{"formula": "Dy4Ga12Pd (Im-3m, by magnetic measurements, on a single crystal, at low temperature)", "source": "measured", "magnetic order": "antiferromagnetic"}
{"formula": "CeOs4Sb12 (Im-3, with k = (1, 0, 0), by neutron diffraction, at low temperature)", "source": "measured", "magnetic order": "antiferromagnetic"}
{"formula": "MnP (Pnma, helical)", "source": "measured", "magnetic order": "antiferromagnetic"}
{"formula": "PrSi2Ni2 (I4/mmm, of the Pr moments, amplitude-modulated, with k = (0, 0, 0.87), at 1.6 K, by neutron diffraction, on a single crystal, for Pr)", "source": "measured", "magnetic order": "antiferromagnetic"}
{"formula": "AgFe2Mo3O12 (P-1, powder, triclinic, alpha-NaFe2(MoO4)3 type, 5 K)", "source": "measured", "magnetic order": "antiferromagnetic"}
{"formula": "K2CuP2O7 (Pnma, down to 2 K, by susceptibility, heat capacity and NMR, on a polycrystal)", "source": "measured", "magnetic order": "none"}
{"formula": "Mn2FeSbO6 (P21/c, in an incommensurate elliptical spiral, by neutron diffraction, at low temperature)", "source": "measured", "magnetic order": "antiferromagnetic"}
{"formula": "YbMnSb2 (P4/nmm, tetragonal layered pnictide)", "source": "measured", "magnetic order": "antiferromagnetic"}
{"formula": "CeRuSi2 (P21/m, of the Ce moments, down to 4.2 K, by magnetisation and muon spectroscopy, on a polycrystal, for Ce)", "source": "measured", "magnetic order": "ferromagnetic"}
{"formula": "CePtZn (Pnma, in an incommensurate pattern, at 0.274 K, by neutron diffraction, on a polycrystal)", "source": "measured", "magnetic order": "antiferromagnetic"}
{"formula": "Ni3TeO6 (R3, trigonal (rhombohedral lattice), corundum-related)", "source": "measured", "magnetic order": "antiferromagnetic"}
{"formula": "ZnFe2O4 (Fd-3m, with k = (1/2, 1, 0), at 6 K, by neutron scattering, on a single crystal)", "source": "measured", "magnetic order": "antiferromagnetic"}
{"formula": "Al10Fe2U (Cmcm, down to 3 K, by neutron diffraction)", "source": "measured", "magnetic order": "none"}
{"formula": "PrSn3 (Pm-3m, of the first kind, down to 1.6 K, by Mössbauer spectroscopy, on a powder)", "source": "measured", "magnetic order": "antiferromagnetic"}
{"formula": "B4Rh4Sm (P42/nmc, by heat capacity and susceptibility, at low temperature)", "source": "measured", "magnetic order": "antiferromagnetic"}
{"formula": "UBe13 (Fm-3c)", "source": "measured", "magnetic order": "none"}
{"formula": "K2NiF4 (I4/mmm, with neighbouring spins antiparallel in the NiF₂ planes, at low temperature)", "source": "measured", "magnetic order": "antiferromagnetic"}
{"formula": "CaFeAsF (P4/nmm, in a stripe pattern, at low temperature)", "source": "measured", "magnetic order": "antiferromagnetic"}
{"formula": "ErFe2Si2 (I4/mmm, of the Er moments, with k = (0, 0, 1/2), by neutron diffraction, on a polycrystal, at low temperature, for Er)", "source": "measured", "magnetic order": "antiferromagnetic"}
{"formula": "SrFe2As2 (Fmmm, orthorhombic, distorted ThCr2Si2-type)", "source": "measured", "magnetic order": "antiferromagnetic"}
{"formula": "Dy2CoGa8 (P4/mmm, of the Dy moments, by magnetic susceptibility, on a single crystal, at low temperature, for Dy)", "source": "measured", "magnetic order": "antiferromagnetic"}
{"formula": "RuSnU (P-62m)", "source": "measured", "magnetic order": "ferromagnetic"}
{"formula": "CeSi2Ag2 (I4/mmm, in a spin-density wave or a square wave, at low temperature)", "source": "measured", "magnetic order": "antiferromagnetic"}
{"formula": "ErBi (Fm-3m, rock salt (NaCl type))", "source": "measured", "magnetic order": "antiferromagnetic"}
{"formula": "MnSe (Fm-3m, in a type-II pattern, at low temperature)", "source": "measured", "magnetic order": "antiferromagnetic"}
{"formula": "C3Cr2Ho2 (C2/m, of the Ho moments, with commensurate and incommensurate orders coexisting, at 1.6 K, by neutron diffraction, on a powder, for Ho)", "source": "measured", "magnetic order": "antiferromagnetic"}
{"formula": "Ga2HoNi (Cmcm, of the Ho moments, by magnetisation, on a polycrystal, at low temperature, for Ho)", "source": "measured", "magnetic order": "ferromagnetic"}
{"formula": "MgSnYb (P-62m, by neutron diffraction, on a powder)", "source": "measured", "magnetic order": "none"}
{"formula": "Tl2Mn2O7 (Fd-3m, pyrochlore)", "source": "measured", "magnetic order": "ferromagnetic"}
{"formula": "Na8Cu5O10 (Cm, with collinear moments whose size is modulated incommensurately, at 1.4 K, by neutron diffraction, on a powder)", "source": "measured", "magnetic order": "antiferromagnetic"}
{"formula": "Gd(SiNi)2 (I4/mmm, of the Gd moments, with k = (0.207, 0, 0.903), by neutron diffraction, at low temperature, for Gd)", "source": "measured", "magnetic order": "antiferromagnetic"}
{"formula": "EuCu2As2 (I4/mmm, powder, ThCr2Si2-type tetragonal)", "source": "measured", "magnetic order": "antiferromagnetic"}